| Material | Band gap (eV) |
|---|---|
| Cu₂Sn₃S₇ | 0.93 |
| Cu₃Sn | 0 |
| copper manganese tin selenide (Cu₂MnSnSe₄) | 0.88 |
| stannous iodide (SnI₂) | 2.4 |
| Ni₃Sn₄ | 0 |
| Li₂ZnSnS₄ | 2.87 |
| Nb₆Sn₅ | 0 |
| Cs₂Sn₂Br₃I₃ | 1.56 |
| TlGaSn₂Se₆ | 1.86 |
| Ge0.914Sn0.086 | 0.59 |